According to lab measurements, Ti0.988Zr0.012O2 (I41/amd, nanostructure) has a unit cell of a = 3.783 Å, c = 9.481 Å.
According to lab measurements, NaV2O5 (Pmmn, 295 K) has a unit cell of a = 3.61 Å, b = 11.311 Å, c = 4.8 Å, 12.25 Å³ per atom.
According to lab measurements, Li2Mn0.95Ru0.05O3 (C2/m) has a unit cell of a = 4.944 Å, b = 8.561 Å, c = 5.037 Å.
According to lab measurements, Li6CoO4 (P42/nmc, powder) has a unit cell of a = 6.539 Å, c = 4.648 Å.
In the laboratory, HfSn2 (P6222, powder) shows a unit cell of a = 5.47 Å, c = 7.599 Å.
In the laboratory, NdCo4B (P6/mmm) shows a unit cell of a = 5.094 Å, c = 6.857 Å, 12.84 Å³ per atom.
According to lab measurements, V2FeAgO7 (P-1, 293 K) has a unit cell of 12.93 Å³ per atom.
According to lab measurements, SnSe2 (P-3m1, powder, 1T, CdI2-type) has a unit cell of c = 6.137 Å.
According to lab measurements, BaSn2 (P-3m1, powder, EuGe2-type hexagonal (hP3)) has a unit cell of a = 4.655 Å.
In the laboratory, CeNiC2 (Amm2, orthorhombic Amm2, 293 K) shows a unit cell of a = 3.874 Å, b = 4.546 Å, c = 6.159 Å.
According to lab measurements, La1.69Sr0.31NiO4 (I4/mmm, body-centred tetragonal layered nickelate (K2NiF4 type), 300 K) has a unit cell of a = 3.84 Å, c = 12.7 Å.
According to lab measurements, ReO2 (P42/mnm, powder) has a unit cell of a = 4.798 Å, c = 2.808 Å.
In the laboratory, C2H4O4N5 (P-1, 296 K) shows a unit cell of 9.79 Å³ per atom.
According to lab measurements, La0.94Ru3B2 (P6/mmm, 295 K) has a unit cell of a = 5.583 Å, c = 3.028 Å.
In the laboratory, C5H9NO6S (P-1, 295 K) shows a unit cell of a = 5.666 Å, b = 9.015 Å, c = 9.775 Å.
In the laboratory, Cu2O (Pn-3m, powder, cubic cuprite) shows a unit cell of a = 4.267 Å.